Values from experiment

Researchers measured MnSO3 (P21/c) and found that its unit cell is 13.4 Å³ per atom.
Researchers measured H16C4SeN10O6 (P-1, 120 K) and found that its unit cell is 9.2 Å³ per atom.
When C3HCl2 (P-1, 150 K) is measured, the unit cell is 15.7 Å³ per atom.
When AmB9O18 (P21/c, 100 K) is measured, the unit cell is 11.3 Å³ per atom.
Researchers measured MgBHO3 (P21/c) and found that its unit cell is 8.5 Å³ per atom.
Researchers measured LiLa2SbO6 (P21/c, powder) and found that its unit cell is a = 5.62 Å, b = 5.72 Å.
When C50H60N4S2 (P-1, 293 K) is measured, the unit cell is a = 7.21 Å, b = 7.74 Å, c = 21.26 Å.
Researchers measured Li3AlH6 (R-3, powder, rhombohedral, hexagonal setting) and found that its unit cell is a = 8.07 Å, c = 9.51 Å.
When C2H3 (P-1, 118 K) is measured, the unit cell is 8.1 Å³ per atom.
Researchers measured Dy2Zn17 (P63/mmc) and found that its unit cell is a = 8.96 Å, c = 8.78 Å, 16.0 Å³ per atom.
Researchers measured H7C3N2O3 (P21/c, 300 K) and found that its unit cell is 9.1 Å³ per atom.
When LaNi5 (P6/mmm) is measured, the unit cell is a = 5.01 Å, c = 3.98 Å, 14.4 Å³ per atom.
When C11H34I7N3Pb2 (Cc, 293 K) is measured, the unit cell is 14.4 Å³ per atom.
When C5H6ON3Cl (P21/c, 100 K) is measured, the unit cell is 10.4 Å³ per atom.
Researchers measured LiGa2Ir (Fm-3m) and found that its unit cell is a = 6 Å, 13.5 Å³ per atom.
When LaFe2BiO6 (Pnma) is measured, the unit cell is a = 5.58 Å, b = 7.88 Å, c = 5.56 Å.
When AgH8C5S2O2F3 (Pca21, 293 K) is measured, the unit cell is a = 10.48 Å, b = 10.9 Å, c = 8.91 Å, 12.1 Å³ per atom.
Researchers measured H6C5N2O5 (C2/c, 100 K) and found that its unit cell is 9.9 Å³ per atom.
Researchers measured Nd3Tl (Pm-3m) and found that its unit cell is a = 4.93 Å, 30.0 Å³ per atom.
Researchers measured C5H6O4 (P212121, 100 K) and found that its unit cell is a = 4.26 Å, b = 10.22 Å, c = 12.27 Å, 8.9 Å³ per atom.
When H5C2N2O3 (P21/c, 80 K) is measured, the unit cell is 8.9 Å³ per atom.
Researchers measured C17H27S (P-1, 200 K) and found that its unit cell is 8.6 Å³ per atom.
When AlAsO4 (P3121, 173 K) is measured, the unit cell is a = 5.02 Å, c = 11.21 Å, 13.6 Å³ per atom.
When RbO3 (P21/c, 253 K) is measured, the unit cell is a = 6.45 Å, b = 6.02 Å, c = 8.76 Å.
Researchers measured Co2Ti0.4V0.6Al (Fm-3m) and found that its unit cell is a = 5.79 Å.
When LiMn2O4 (Fd-3m, powder, cubic spinel) is measured, the unit cell is a = 8.24 Å.
Researchers measured C12H6BN2O2 (P-1, 173 K) and found that its unit cell is 11.2 Å³ per atom.
Researchers measured DyTaO4 (C2/c) and found that its unit cell is b = 10.97 Å.
When C7H9N (Fdd2, 120 K) is measured, the unit cell is a = 13.78 Å, b = 14.8 Å, c = 6.32 Å, 9.5 Å³ per atom.
When Fe3P4O14 (Pnma, 293 K) is measured, the unit cell is a = 8.95 Å, b = 12.23 Å, c = 10.17 Å, 13.3 Å³ per atom.
Researchers measured HfZrO4 (P21/c) and found that its unit cell is a = 5.13 Å, b = 5.19 Å, c = 5.31 Å.
When Rb3Cu8S6 (C2/m) is measured, the unit cell is 19.6 Å³ per atom.